Reported measurements

## V4GaS8 (F-43m, 295 K): Shift of the 191 cm-1 F2 Raman mode of cubic GaV4S8 per GPa of hydrostatic pressure (not uniaxial stress); positive means it stiffens on compression
Measured results
value: 2 cm-1/GPa

## TbCrO3 (Pnma, powder, orthorhombic perovskite, 300 K): Ag(7) R-O vibration mode
Measured results
value: 0.79 cm-1/GPa

## InN (P63mc, film, 295 K): Slope of the E2(low) zone-centre phonon frequency (88 cm-1 at zero pressure) with hydrostatic pressure (negative: softens on compression)
Measured results
value: -0.35 cm-1/GPa

## GaN (P63mc, film, wurtzite, 300 K): E2(high), linear coefficient
Measured results
value: 3.9 cm-1/GPa

## AlN (P63mc, wurtzite): E2(low), hydrostatic pressure
Measured results
value: 0.07 cm-1/GPa

## Al2O3 (R-3c, powder, corundum): Eg at 378.4 cm-1
Measured results
value: 1.335 cm-1/GPa

## AlN (P63mc, wurtzite): E2(high), hydrostatic pressure
Measured results
value: 5.4 cm-1/GPa

## ZnO (P63mc, wurtzite, 300 K): A1(TO), linear coefficient up to 5.5 GPa
Measured results
value: 4.91 cm-1/GPa

## HfS2 (P-3m1, 295 K): Linear pressure coefficient of the Raman shoulder at 321.1 cm-1, assigned to the A2u(LO) phonon, of bulk 1T-HfS2, hydrostatic pressure up to 10 GPa at room temperature (positive = stiffens)
Measured results
value: 3.58 cm-1/GPa

## CdCr2O4 (Fd-3m, cubic normal spinel, 300 K): T1u infrared mode (1), highest-frequency TO mode
Measured results
value: 5.41 cm-1/GPa

## Sb (R-3m, 300 K): Linear (zero-pressure) coefficient dω/dP of the A1g Raman mode (149.8 cm-1) under hydrostatic pressure, from a linear plus cubic fit up to about 8 GPa; negative means softening
Measured results
value: -1.8 cm-1/GPa

## CuBr (F-43m, 10 K): Linear pressure coefficient of the zone-centre TO Raman peak frequency of zinc-blende CuBr at 10 K, from a quadratic fit over 0-4 GPa (positive: the frequency rises under compression; ±0.3)
Measured results
value: 8 cm-1/GPa